Some typical values of the band gap are 5.1 eV for lithium nickel phosphate, 0 eV for LaRu2P2, 2.58 eV for Rb2CdP2Se6, 2.21 eV for ZnP2 (P41212), 1.37 eV for Na3InP2, 3.8 eV for BaTi(PO4)2, 0.75 eV for CeCd3P3, 3.65 eV for BaSn(PO4)2, 5.6 eV for In(PO3)3 and 0.4 eV for osmium tetraphosphide (OsP4).